The conduction band of CuInS0.4Se1.6 lies about 0.99 eV above its valence band. Niobium(IV) sulfide (NbS₂) is metallic, so its band gap is 0 eV.